Measured properties

compound	value (measured) [% of Ti replaced by V]
TiSe2 (P-3m1): Approximate share of Ti that must be replaced by V to eliminate the second-order charge-density-wave (superlattice) transition, which lies at 202 K in undoped TiSe2	7